Table 2. Energy gap of some solids
Material	$E_g$ (eV)
Ce₇Rh₃	0
Ce₂RhIn₈	0
CeNi₅	0
CeCu₂Si₂	0
CeTi₂O₆	2.7
cerium scandate	2.91